| Material | Band gap (eV) |
|---|---|
| germanium diarsenide | 1.06 |
| germanium arsenide | 0.8 |
| silver arsenate (Ag3AsO4) | 1.55 |
| As4U3 | 0 |
| RbSnAsS5 | 2.07 |
| cadmium tin arsenide (CdSnAs2) | 0.26 |
| aluminium arsenide (AlAs) | 2.16 |
| KSnAsS5 | 2.11 |
| LaNiAsO | 0 |
| UAsTe | 0 |